The band gap is 6.2 eV in cesium iodide, against 2.13 eV in HgI2 (tetragonal). The accepted value for the band gap of Sn2SbS1.8Se0.2I3 is around 1.6 eV. Cesium triiodogermanate (CsGeI3) has a band gap of 1.6 eV. Take the band gap of zirconium(II) iodide (ZrI2) to be around 0.1 eV. Bismuth oxide iodide is a semiconductor with a band gap of 1.79 eV.